Take the energy gap of BaZrN₂ to be 1.97 eV. Consider LaHfO₂N, which has an energy gap of around 3.35 eV.